RbCdCO3F is an insulator with an energy gap of approximately 5.35 eV.

B2O3 (Eg = 9.0 eV) is an insulator.

Take the energy gap of NaYbO2 to be about 4.5 eV.

Na2W4O13 exhibits an energy gap of 3.1 eV.

The energy gap in BaBi2Nb2O9 amounts to about 3.3 eV.

Another example is KSc(SeO3)2, with an energy gap of approximately 5.4 eV.

The valence and conduction bands of PbBiO2Br are separated by approximately 2.47 eV.

The accepted value for the energy gap of Ba2B5O9Cl is approximately 6.56 eV.

Take the energy gap of Cu6Ge6O18 to be approximately 3.47 eV.

La2Ti2O7 is a wide-gap material. Its energy gap is 3.8 eV.